Values from experiment

- EuCd2P2 (P-3m1, around the Néel temperature, by x-ray absorption, on a powder): lanthanide valence (measured) 2